The energy gap is 0 eV for Nb₂SC, 5.06 eV for Na₂HC₃N₃O₃, 0 eV for Ti₃AlC₂, 3.99 eV for Ca₂BN₂Cl, 3.75 eV for Sr₂CaTeO₆, 0 eV for CaNi₃, 0 eV for CaKFe₄As₄, 10.5 eV for CaCl₂, 10.9 eV for RbCaF₃ and 1.5 eV for CaCuO₂.